SrIrO3 (Pnma, film): Critical thickness below which SrIrO3 films on SrTiO3(001) turn from semimetallic to insulating: films of 4 pseudocubic unit cells (about 1.6 nm) or more are metallic, those of 3 and 2 cells are insulating by measurement -> value 4 pseudocubic unit cells